How wide is the band gap in ZnSe0.91Te0.09? It's 2.42 eV.

ZnSe ($E_g$ = 2.7 eV) is a semiconductor.